CaZn₂N₂ is a semiconductor with a band gap of 1.9 eV.

Ca₂CdP₂ is a semiconductor whose band gap is 1.98 eV.